| Compound | Band gap (eV) |
|---|---|
| Mn15Si26 | 0.7 |
| LaRu3Si2 | 0 |
| IrSiZr | 0 |
| SiSe2 | 2.4 |
| Os2Si3 | 2.3 |
| Y5Si3 | 0 |
| Ce2Rh3Si5 | 0 |
| AgGaSiSe4 | 2.63 |
| Zn2SiO4 | 5.4 |
| CrSi2 | 0.35 |